The band gap of CoNi2S4 is 0 eV, as it is metallic. UGa5Ni is a metal (E_g = 0 eV). CeAl4Ni is a metal (E_g = 0 eV). Lu2NiMnO6 is characterized by a band gap of around 1.56 eV. How wide is the band gap in Ni2Mo3O8? It's 1.7 eV. CeNi9Si4 is a metal, with no band gap. The band gap of Li2NiSn3S8 is about 1.35 eV. Cu0.9Ni0.1 has a band gap of 0 eV. It is a metal. The band gap in NdNiO3 amounts to about 0.2 eV. The accepted value for the band gap of NiOOH is about 1.75 eV.